Forbidden gap
- Cu2MnAl: 0 eV
- Rb2MnP2Se6: 2.41 eV
- Mn3P: 0 eV
- MnCuSb: 0 eV
- CaMnO3: 1.55 eV
- LiMn2O4: 1.2 eV